Measured properties

Ba9Yb2Si6O24 (R-3, powder, trigonal, hexagonal setting, 300 K) was studied experimentally, and its unit cell equals a = 10.002 Å, c = 22.127 Å.